Ba₃Y₄O₉
Gap: 5.59 eV

Li₂BaGeS₄
Gap: 3.66 eV

BaHfN₂
Gap: 2.17 eV

BaAl₂O₄
Gap: 5.8 eV